For Pr2TeO2, the forbidden gap is 2.6 eV.

For Ba3GeTeS4, E_g = 2.5 eV.

ZnCd4Te5 possesses a forbidden gap of about 1.64 eV.

What is the forbidden gap of AgAlTe2? It is 2.27 eV.

The accepted value for the forbidden gap of CdSe0.4Te0.6 is approximately 1.4 eV.

HgIn2Te4 is characterized by a forbidden gap of 0.86 eV.

NaScTe2 is a semiconductor whose forbidden gap is 1.2 eV.

Cd0.9432Zn0.0568Te (E_g = 1.55 eV) is a semiconductor.

The valence and conduction bands of CdTe are separated by 1.48 eV.

Ga2SeTe2 possesses a forbidden gap of about 1.27 eV.